Experimental results

| compound | elastic constant C44 [GPa], lab-measured |
|---|---|
| Ni (Fm-3m, 0 K) | 131.7 |
| URu2Si2 (I4/mmm, 20 K) | 101.8 |
| ZrSiO4 (I41/amd) | 113.6 |
| Cu (Fm-3m, 300 K) | 75.39 |
| MgO (Fm-3m, 300 K) | 155.8 |
| Fe1.087Ni2.913 (Fm-3m) | 119.2 |
| YZn (Pm-3m) | 47.3 |
| LaF3 (P-3c1) | 34 |